Table 4. Band gap of some solids
Material	$E_g$ (eV)
MgSiO₃	8.8
Co(IO₃)₂	3.7
Na₂CaV₄O₁₂	2.92
Sr₂InO₃CuSe	1.88
CsTi0.5W1.5O6	3.5
BaSrTa₂(NO₂)₂	1.95